Measurements on RbBe2F5 (P1) yield a unit cell of 14.31 Å³ per atom.

By experiment, one obtains for Bi1.24Sb0.76Te1.26Se1.74 (R-3m, rhombohedral tetradymite-type, 295 K) a unit cell of a = 4.168 Å, c = 29.515 Å.